Reported measurements

NiSe2 (Pa-3, 295 K): Approximate Se content x in NiS2-xSex at the room-temperature metal-insulator transition: NiSe2 (x = 2) stays a gapless metal as S replaces Se, and a gap opens only below this x (about 70% of the Se replaced by S) by measurement -> value 0.6 x in NiS2-xSex